The accepted value for the band gap of CdHgC4(SN)4 is about 3.27 eV. Another example is SiC (α), with a band gap of approximately 3.0 eV. Y2C3 has a band gap of 0 eV. It is a metal. How wide is the band gap in AgCNO? It's about 4.0 eV. YCoC has no band gap: it is a metal. With a band gap of 1.4 eV, C26H16 is a semiconductor. C18H42Bi2I9N3 is known to have a band gap of around 2.02 eV. For NbC0.5, the band gap is zero. Y2C2Cl2 has no band gap: it is a metal. For Y2FeC4, the band gap is zero.